PdCoO2 is a metallic conductor, and has no band gap. What is the band gap of LaPd2Sb2? It has none, as it is a metal. For Te2Pd, the band gap is zero. La3Pd4Si4 is a metallic conductor, and has no band gap. Pd3Sn2 has a band gap of 0 eV. It is a metal. Palladium monosilicide is metallic, so its band gap is 0 eV.